With a band gap of around 4.35 eV, Sr2SiS4 is a wide-gap material. SrBi2Nb2O9 is a wide-gap material with a band gap of 3.43 eV. With a band gap of around 1.65 eV, Sr1.31Pb0.69GeSe4 is a semiconductor. What is the band gap of Cu2ZnSn0.5Ge0.5S4? It is around 1.94 eV. Ga4SnSe7 exhibits a band gap of approximately 2.55 eV. GeSnS3 is a semiconductor. Its band gap is about 2.23 eV.